What is the band gap of BaPd(IO3)4? It is 1.97 eV. Pd2YSn is a metal (Eg = 0 eV). PdMn is metallic, so its band gap is 0 eV. SrPd2Ge2 is a metal, with no band gap. ErPd2Sn is metallic, so its band gap is 0 eV. PuPd3 is a metal (Eg = 0 eV). For UPd2Al3, the band gap is zero. Pd2Sn has no band gap: it is a metal. Rb2PdC2 is a semiconductor. Its band gap is 2.77 eV. Pd4Se is a metal, with no band gap.